| compound | ordered moment [μB], experimental |
|---|---|
| TbMn6Ge6 (P6/mmm, for Mn, 2 K) | 2.04 |
| SmFeAsO (Cmme, powder, for Fe) | 0.61 |